Gallium(III) arsenide (GaAs) is a semiconductor. Its bandgap is about 1.42 eV.

ThNiAsN is a metallic conductor, and has no bandgap.

Consider Pb₁₉As₂₆S₅₈, which has a bandgap of 1.59 eV.

What is the bandgap of SrRbFe₄As₄? It has none, as it is a metal.

Iridium diarsenide (IrAs₂) is known to have a bandgap of 1.0 eV.

The accepted value for the bandgap of Mn₂As₄H₃₂S₁₆N₈ is 2.31 eV.